The band gap in Zn4B6O13 amounts to 5.8 eV.

Li2ZnSnSe4 (Eg = 2.0 eV) is a semiconductor.

Cu0.7Zn0.3 is a metal (Eg = 0 eV).

What is the band gap of Cu2.07Zn1.06Ge0.86Si0.10Se4? It is about 1.36 eV.